Consider Cs₂O, which has a band gap of around 2.0 eV.

The band gap in Cs2SnI5.28Br0.72 amounts to about 1.29 eV.

Cs₃Bi is a semiconductor. Its band gap is 0.5 eV.

Cs₂HgSe₂ exhibits a band gap of approximately 2.9 eV.

With a band gap of about 2.6 eV, CsCdGdSe₃ is a semiconductor.

CrFeAs is metallic, so its band gap is 0 eV.